For K4Hf3Se14, Eg = 2.02 eV.

Pd4Se is a metallic conductor, and has no band gap.

Eg(Na0.35K0.65AsSe2) = 2.01 eV.

TbMo6Se8 is a metal, with no band gap.